Bandgap
- Rh4Sn13Sr3: 0 eV
- RhAs2: 1.15 eV
- UAlRh: 0 eV
- RhSc: 0 eV
- Rh5Y: 0 eV
- LaRh3Si2: 0 eV